Q: What unit cell has been measured for Li2PtH6 (Fm-3m, powder, 295 K)?
A: a = 6.768 Å.

Q: What unit cell has been measured for In2.97Ag0.03Pd2 (P-3m1)?
A: a = 4.544 Å, c = 5.518 Å.

Q: What unit cell has been measured for RbSmSe2 (R-3m, 153 K)?
A: a = 4.28 Å, c = 23.647 Å.

Q: What unit cell has been measured for C8H5O5Zn (P-1, 296 K)?
A: 10.15 Å³ per atom.

Q: What unit cell has been measured for K2EuTa5O15 (P4/mbm)?
A: a = 12.501 Å, c = 3.874 Å, 13.16 Å³ per atom.

Q: What unit cell has been measured for LaCoIn5 (P4/mmm)?
A: a = 4.64 Å.

Task: give the experimental result for BaNd2NiO5 (Immm).
Answer: unit cell a = 3.829 Å, b = 5.932 Å, c = 11.649 Å, 14.70 Å³ per atom

Task: give the experimental result for NiPSe3 (C2/m).
Answer: unit cell c = 6.866 Å